[measured] GdB6 (Pm-3m): unit cell = a = 4.11 Å, 9.9 Å³ per atom
[measured] Ti3Sn (Cmcm, powder, 93 K): unit cell = a = 5.87 Å, b = 10.37 Å, c = 4.76 Å
[measured] NaAl(SiO3)2 (C2/c): unit cell = a = 9.43 Å, b = 8.57 Å, c = 5.23 Å
[measured] C8H4O6U (C2/c, 293 K): unit cell = 11.8 Å³ per atom
[measured] GeH10C6I4N2 (Pca21, 150 K): unit cell = a = 17.99 Å, b = 10.28 Å, c = 8.05 Å, 16.2 Å³ per atom
[measured] HfV6Sn6 (P6/mmm, 295 K): unit cell = a = 5.46 Å, c = 9.17 Å
[measured] DyAgSn (P63mc, powder): unit cell = a = 4.68 Å, c = 7.34 Å
[measured] Ti0.8687Al0.1313 (P63/mmc): unit cell = a = 2.92 Å, c = 4.67 Å
[measured] TlAsS2 (P21/c): unit cell = 25.8 Å³ per atom
[measured] CH6O3N2 (Pbcn): unit cell = a = 4.82 Å, b = 12.87 Å, c = 6.73 Å, 8.7 Å³ per atom
[measured] Cr3.0294Fe0.0306Si0.94 (Pm-3n): unit cell = a = 4.56 Å
[measured] TlPbI3 (Cmcm): unit cell = a = 4.62 Å, b = 14.88 Å, c = 11.86 Å, 40.8 Å³ per atom
[measured] Fe1.75Rh0.25P (P-62m, hexagonal Fe2P type): unit cell = a = 5.89 Å, c = 3.49 Å
[measured] MnSbAu (F-43m): unit cell = a = 6.37 Å, 21.6 Å³ per atom
[measured] CuH9C4SCl (P21/c, 298 K): unit cell = 9.9 Å³ per atom
[measured] Gd2CoSi2 (C2/m): unit cell = 19.4 Å³ per atom
[measured] NiO (Fm-3m, rock salt): unit cell = a = 4.18 Å
[measured] LiSmS2 (Fm-3m): unit cell = a = 5.59 Å
[measured] Ce0.5Sm0.5O1.75 (Ia-3, hybrid fluorite/C-type superstructure): unit cell = a = 10.92 Å
[measured] C2H8N2 (P21/c, 224 K): unit cell = a = 5.07 Å, b = 7.18 Å, c = 5.51 Å
[measured] MoO3 (P21/m): unit cell = a = 3.95 Å, b = 3.69 Å, c = 7.09 Å
[measured] B2Pd5 (C2/c): unit cell = 12.3 Å³ per atom
[measured] PbSe (Fm-3m, 298 K): unit cell = a = 6.12 Å, 28.7 Å³ per atom
[measured] In1.92Sn0.08O3 (Ia-3): unit cell = a = 10.12 Å